The valence and conduction bands of Ag3SI (β) are separated by about 1.11 eV. The accepted value for the band gap of silver(I) sulfate (Ag2SO4) is 3.86 eV.